The forbidden gap is 4.0 eV for BaMg₃SiN₄, 0 eV for Cr₃Si, 0 eV for LaFeSiH, 7.15 eV for Lu₂Si₂O₇, 0 eV for NaAlSi and 2.45 eV for Cu₂CdSiS₄.